| Material | Band gap (eV) |
|---|---|
| TlGaSe₂ | 1.93 |
| BiSeBr | 1.5 |